Experimental results

LiFeSi2O6 (P21/c, 200 K) | experimental | unit cell 10.35 Å³ per atom
TlNbOBr4 (C2) | experimental | unit cell a = 13.049 Å, b = 4.027 Å, c = 7.706 Å
OsO2 (P42/mnm) | experimental | unit cell a = 4.519 Å, c = 3.196 Å, 10.88 Å³ per atom
YCd3 (Cmcm) | experimental | unit cell a = 7.044 Å, b = 10.864 Å, c = 4.837 Å, 23.13 Å³ per atom
K3YbSi2O7 (P63/mcm) | experimental | unit cell a = 9.782 Å, c = 14.24 Å, 15.13 Å³ per atom
H5C5BrNCl (P21/m, 295 K) | experimental | unit cell 12.97 Å³ per atom
BaSiF6 (R-3m, powder, 298 K) | experimental | unit cell a = 7.185 Å, c = 7.01 Å
Cs2S3 (Cmc21) | experimental | unit cell a = 7.712 Å, b = 10.939 Å, c = 8.111 Å, 34.21 Å³ per atom
C31H16Br2N9 (P-1, 293 K) | experimental | unit cell a = 8.036 Å, b = 13.04 Å, c = 14.207 Å
SrCeI4 (C2/c) | experimental | unit cell 38.24 Å³ per atom
ErSeClO3 (Pnma) | experimental | unit cell a = 7.185 Å, b = 6.89 Å, c = 8.72 Å, 17.99 Å³ per atom
LiPb (R-3m) | experimental | unit cell a = 4.987 Å, c = 6.188 Å, 22.21 Å³ per atom